{"formula": "Sb (R-3m, for ¹²¹Sb, at room temperature, by pulsed nuclear quadrupole resonance, on a powder, for Sb)", "source": "experimental", "NQR frequency [MHz]": 21.51}
{"formula": "CuMnO2 (C2/m, for ⁶³Cu, at 80 K, by nuclear quadrupole resonance, on a powder, for Cu)", "source": "experimental", "NQR frequency [MHz]": 27.2}